Nb4Sn is metallic, so its band gap is 0 eV.

GdNbO4 has a 4.93 eV band gap.

Nb3Cl8 exhibits a band gap of around 1.12 eV.

Nb2SnO6 ($E_g$ = 2.3 eV) is a semiconductor.

Ti2Nb has a band gap of 0 eV. It is a metal.

What is the band gap of Zr0.75Nb0.25B2? It has none, as it is a metal.